Experimental results

- Bi2(SO4)3 (C2/c, powder): unit cell (lab-measured) a = 17.338 Å, b = 6.778 Å, c = 8.31 Å
- SnS (Pnma): unit cell (lab-measured) a = 11.4 Å, b = 4.091 Å, c = 4.21 Å, 24.54 Å³ per atom
- CaSe (Fm-3m): unit cell (lab-measured) a = 5.912 Å
- MnH4C2O6 (C2/c, 293 K): unit cell (lab-measured) 10.20 Å³ per atom